LaSeF (P4/nmm, powder, diffuse reflectance) | experimental | band gap 2.3 eV
K2La2Ti3O10 (I4/mmm, powder, diffuse reflectance) | experimental | band gap 3.43 eV
ZnO0.55S0.45 (P63mc, film, room-temperature optical absorption edge) | experimental | band gap 2.6 eV
SnS (Pnma, orthorhombic (GeS-type, Pnma), x-polarised optical absorption, 20 K) | experimental | band gap 1.16 eV
La3Se4Cl (Pnma, optical absorption edge) | experimental | band gap 1.75 eV
Sr2TiO4 (I4/mmm, powder, diffuse reflectance, 295 K) | experimental | band gap 3.52 eV
Ga1.2In0.8O3 (C2/m, beta-Ga2O3 type, monoclinic, diffuse reflectance, 300 K) | experimental | band gap 3.82 eV
SrSi2 (P4132, polycrystal, electrical transport) | experimental | band gap 0.04 eV
Ag2CrO4 (Pnma, powder, orthorhombic, UV-vis diffuse reflectance) | experimental | band gap 1.76 eV
Ni0.92Li0.08O (R-3m, film, optical absorption) | experimental | band gap 3.69 eV
PbSe (Fm-3m, optical absorption edge, 295 K) | experimental | band gap 0.26 eV
Hg3Te2Cl2 (I213, absorption edge, 295 K) | experimental | band gap 2.63 eV
BiTeCl (P63mc, an absorption edge that doping may raise slightly, at 5 K, by infrared transmission, on thin flakes) | experimental | band gap 0.77 eV
MnBr2 (P-3m1, film, 1 layer, scanning tunnelling spectroscopy, 1.7 K) | experimental | band gap 4.4 eV
GaV4S8 (F-43m, cubic lacunar spinel, infrared reflectivity, 300 K) | experimental | band gap 0.26 eV
AgAlSe2 (I-42d, powder, diffuse reflectance) | experimental | band gap 2.7 eV